Another example is Pb2P2S6, with a band gap of about 2.57 eV. What is the band gap of Ba2PbO4? It is about 1.7 eV. Pb3MgNb2O9 is a wide-gap material whose band gap is around 3.41 eV. It takes about 3.14 eV to lift an electron across the band gap of Pb2V3Se5O18.